Experimental results

[experimental] PbS (Fm-3m, 1273 K): Equilibrium solubility limit of ZnS in solid rock-salt PbS at 1000 °C (Zn replacing Pb), in mol% ZnS; a low limit means that dissolving ZnS costs energy: value = 1.5 mol% ZnS